compound & method & unit cell \\
\hline
Sr3TeO6 (P-1, 296 K) & experiment & 14.36 Å³ per atom \\
CaH13C3PO11 (P21, 85 K) & experiment & 9.31 Å³ per atom \\
MgB2 (P6/mmm, powder, hexagonal AlB2-type (C32)) & experiment & a = 3.085 Å, c = 3.525 Å \\
H5C3N2 (P21/c, 150 K) & experiment & 7.84 Å³ per atom \\
Nb3.92Ge0.08 (Pm-3n) & experiment & a = 5.239 Å \\
RhSi (Pnma, powder) & experiment & c = 6.374 Å \\
H9OsN7Cl2 (Pnma) & experiment & a = 13.575 Å, b = 10.465 Å, c = 6.873 Å, 12.85 Å³ per atom \\
PNCl2 (P212121) & experiment & a = 6.26 Å, b = 15.48 Å, c = 19.44 Å, 23.55 Å³ per atom \\
C12H16Cl4N2O6Pt (P-1, 173 K) & experiment & 11.36 Å³ per atom \\
SrNiSi3 (I4mm, powder) & experiment & a = 4.193 Å \\
In2Ge2O7 (C2/m) & experiment & 12.54 Å³ per atom \\
In2O3 (Ia-3) & experiment & a = 10.117 Å, 12.94 Å³ per atom \\
CeNiGa (P-62m) & experiment & a = 6.951 Å, c = 3.979 Å \\
C18H2Cl2F5NO2 (P-1, 100 K) & experiment & 12.64 Å³ per atom \\
MnV2O4 (Fd-3m) & experiment & a = 8.52 Å, 11.04 Å³ per atom \\
Mn1.5Co1.5TeO6 (R-3, 295 K) & experiment & a = 8.727 Å, c = 10.564 Å \\
SrMn2P2 (P-3m1, trigonal CaAl2Si2-type, 300 K) & experiment & c = 7.138 Å \\
Nb2P3O12 (R-3c) & experiment & a = 8.697 Å, c = 22.123 Å, 14.21 Å³ per atom \\
MnCN10H6 (P21/c, 173 K) & experiment & 10.96 Å³ per atom \\
Co4.75Si2B (I4/mcm) & experiment & a = 8.615 Å, c = 4.25 Å \\
FeH10C6Br4N2 (P21/m, 294 K) & experiment & 14.25 Å³ per atom \\
C7H4O (P21/c) & experiment & 10.00 Å³ per atom \\
C5H5O3N3F (P21/c, 100 K) & experiment & 9.26 Å³ per atom \\
UAs (Fm-3m) & experiment & a = 5.766 Å, 23.96 Å³ per atom \\
CePdHg (P-62m) & experiment & a = 7.728 Å, c = 3.953 Å \\
NiH7C3NO7 (P212121, 293 K) & experiment & a = 7.622 Å, b = 7.781 Å, c = 12.728 Å, 9.93 Å³ per atom \\
GaTe4Mo4Se4 (F-43m) & experiment & a = 10.62 Å, 23.03 Å³ per atom \\
LiC6O5N2H5 (P21/m, 293 K) & experiment & 9.64 Å³ per atom \\
Co2SiO4 (Pnma, 300 K) & experiment & a = 10.3 Å, b = 6.003 Å, c = 4.782 Å, 10.56 Å³ per atom \\
ErTl (Pm-3m) & experiment & a = 3.704 Å, 25.41 Å³ per atom \\
BiFeO3 (R3c, rhombohedrally distorted perovskite, hexagonal setting) & experiment & a = 5.579 Å, c = 13.869 Å \\
Lu2Pt3Al4 (Pnma, orthorhombic Ce2Ir3Sb4-type) & experiment & a = 13.434 Å, b = 4.164 Å, c = 11.411 Å \\